formula & method & unit cell \\
\hline
Ge0.8Sn0.2Sb4Te7 (P-3m1) & experiment & a = 4.28 Å, c = 23.86 Å \\
C4H6O5N6 (P21, 173 K) & experiment & 10.0 Å³ per atom \\
K2Au3 (Immm) & experiment & a = 4.88 Å, b = 5.55 Å, c = 10 Å, 27.0 Å³ per atom \\
BaFe1.89S1.5Se1.5 (Pnma, 4 K) & experiment & a = 11.55 Å, b = 5.32 Å, c = 8.99 Å \\
BiClO (P4/nmm) & experiment & a = 3.89 Å, c = 7.37 Å, 18.6 Å³ per atom \\
Cu2AsO5 (P21/c) & experiment & 13.1 Å³ per atom \\
PuB4 (P4/mbm) & experiment & a = 7.1 Å, c = 4.01 Å, 10.1 Å³ per atom \\
LaCu2 (P6/mmm) & experiment & a = 4.34 Å, c = 3.82 Å, 20.8 Å³ per atom \\
Li2S (Fm-3m) & experiment & a = 5.71 Å, 15.5 Å³ per atom \\
C10H10Cl6N2O2U (P-1, 293 K) & experiment & 14.9 Å³ per atom \\
RbAu3Se2 (P-3m1) & experiment & a = 6.11 Å, c = 5.22 Å, 28.2 Å³ per atom \\
CeIr3Si2 (Imma, orthorhombic ErRh3Si2-type) & experiment & a = 7.18 Å, b = 9.73 Å, c = 5.6 Å \\